In0.91Ga0.09As
Forbidden gap: 0.47 eV

CuGa0.25In0.75Se2
Forbidden gap: 1.13 eV

Ga0.85In0.15Se
Forbidden gap: 1.89 eV

CuAlGaO4
Forbidden gap: 1.87 eV